Table 6. Band gap of some solids
Material	$E_g$ (eV)
CuGa0.3Al0.7O2	2.1
Cu2ZnSiS4	3.04